Laboratory data

[measured] SbSeI (Pnma): unit cell = a = 8.708 Å, b = 4.131 Å, c = 10.422 Å
[measured] AsC3S3NF11 (P21/c, 293 K): unit cell = 15.51 Å³ per atom
[measured] CsCuHfSe3 (Cmcm, 173 K): unit cell = a = 3.882 Å, b = 15.837 Å, c = 10.17 Å
[measured] C7H4Cl2O (P21, 120 K): unit cell = 12.56 Å³ per atom